The band gap of NaBiO₃ is about 2.6 eV.

The band gap of Na₂HC₃N₃O₃ is 5.06 eV.